Table 9. Bandgap of some solids
Material	$E_g$ (eV)
ErNi0.96Sb	0.1
GaSb	0.7
Rb₇Sb₃Cl₁₆	3.27
GdScS₃	2.1
ScNbO₄	4.8
ScPdSi	0